TaSSe is a metallic conductor, and has no bandgap. ZrS3 has a bandgap of 2.1 eV. What is the bandgap of Ba2Hf0.96Zr1.04S6? It is 1.92 eV. Al2Ag2Bi2S3Cl8 ($E_g$ = 2.2 eV) is a semiconductor. KAgCdS2 is characterized by a bandgap of 1.92 eV. $E_g$(PdS) = 1.6 eV. The accepted value for the bandgap of SrGe2O3S2 is 3.73 eV. The accepted value for the bandgap of TiS3 is 1.07 eV. $E_g$(CsGaS3) = 2.78 eV. PbGa2S4 is characterized by a bandgap of about 2.38 eV.